Reported measurements

Researchers measured Ag5Pb2O6 (P-31m) and found that its unit cell is a = 5.941 Å, c = 6.435 Å, 15.13 Å³ per atom.

Researchers measured Ba2MnReO6 (Fm-3m) and found that its unit cell is a = 8.181 Å.

When Ni0.5Co0.5Al2O4 (Fd-3m, nanostructure) is measured, the unit cell is a = 8.089 Å.

When BH18C25NO3 (P21, 298 K) is measured, the unit cell is 10.23 Å³ per atom.